| Compound | $E_g$ (eV) |
|---|---|
| Cu3YTe3 | 0.72 |
| Cu2HgSnS4 | 0.9 |